CsPbBrCl2 has a 2.88 eV band gap. CsAgPSe3 is a semiconductor. Its band gap is approximately 2.55 eV.